Band gap
- PbTe0.45Se0.35S0.2: 0.34 eV
- lead tetroxide (Pb3O4): 2.14 eV
- Sb2PbO6: 3.54 eV
- PbFe0.5Nb0.5O3: 2.67 eV
- Pb2WO5 (C2/m): 3.9 eV
- PbVO3Cl: 2.25 eV